For dysprosium nickel borocarbide (DyNi₂B₂C), the band gap is zero.

B₄LuRu₄ is a metallic conductor, and has no band gap.

KZn₂BO₃Cl₂ and yttrium aluminium borate have band gaps of 6.39 and 7.5 eV, respectively.

B₄Rh₄Sm is a metal, with no band gap.

The accepted value for the band gap of Ca₂BN₂Cl is approximately 3.99 eV.